In0.821Ga0.179As
Gap: 0.54 eV

gallium monoselenide (GaSe)
Gap: 2.05 eV